The band gap of PrSF is approximately 2.6 eV.

The conduction band of SbF3 lies 4.3 eV above its valence band.

With a band gap of around 5.2 eV, PbClF is an insulator.

Cd2NF (E_g = 2.48 eV) is a semiconductor.